| Compound | Energy gap (eV) |
|---|---|
| Bi2Sn2O7 | 2.75 |
| BiMnO3 | 0.9 |
| BiS2 | 1.1 |
| TmV2BiO8 | 2.61 |